Ni3V2O8 has a 2.29 eV forbidden gap. Another example is CsHf0.5W1.5O6, with a forbidden gap of approximately 3.5 eV. How wide is the forbidden gap in Cd2Ta2O7? It's around 3.35 eV. The forbidden gap of CsOs2O6 is 0 eV, as it is metallic. Eu4O4Se3 and Li2CO3 have forbidden gaps of 1.26 and 7.5 eV, respectively. How wide is the forbidden gap in Co(SbO3)2? It's 1.82 eV. DyCrO3 is a wide-gap material. Its forbidden gap is around 3.28 eV. Zn4B6O13 exhibits a forbidden gap of approximately 5.8 eV. The forbidden gap of Pb4(BO3)2SO4 is 3.65 eV.